Germanium diarsenide (E_g = 1.06 eV) is a semiconductor. E_g(In0.7Ga0.3As) = 0.58 eV. For vanadium monoarsenide, the band gap is zero. LaFe₄As₁₂ is a metallic conductor, and has no band gap. Another example is GaP0.8As0.2, with a band gap of about 2.2 eV. The valence and conduction bands of LiEuAsS₃ are separated by 2.0 eV.